With a band gap of approximately 1.86 eV, Ag0.5Ga0.5Ge0.5Se2 is a semiconductor. Li₂SrGeS₄ has a band gap of 3.75 eV. The valence and conduction bands of BaGe₇P₁₂ are separated by around 1.6 eV. La₂NiGe₃ is metallic, so its band gap is 0 eV. ScGe₂ has no band gap: it is a metal. CeNi₂Ge₂ is a metal, with no band gap.